Measured properties

Task: give the experimental result for CdF2 (Fm-3m).
Answer: elastic constant C12 67 GPa